LaSi10 is a metal, with no forbidden gap. Si0.068Ge0.916Sn0.016 is a semiconductor. Its forbidden gap is approximately 0.71 eV. The forbidden gap of GdRh2Si2 is 0 eV, as it is metallic. For iridium trisilicide, the forbidden gap is zero.